The valence and conduction bands of YbVO4 are separated by 3.79 eV.

CuV2S4 is a metal ($E_g$ = 0 eV).